composition & method & unit cell \\
\hline
Fe2.59Al0.24O4 (Fd-3m) & experiment & a = 8.35 Å \\
C10H5F4MnO2 (P-1, 293 K) & experiment & 12.0 Å³ per atom \\
Tl4Hg3Sb2As8S20 (Aea2) & experiment & a = 11.29 Å, b = 23.39 Å, c = 13.4 Å, 23.9 Å³ per atom \\
Dy4InNi2Ge4 (C2/m, 293 K) & experiment & 19.7 Å³ per atom \\